Experimental results

VSi2 (P6222) by measurement -> melting point 1950 K
Cu2SnS3 (F-43m) by measurement -> melting point 1129 K
Na2CrO4 (P63/mmc) by measurement -> melting point 1066 K
Yb2Zn17 (R-3m) by measurement -> melting point 1027 K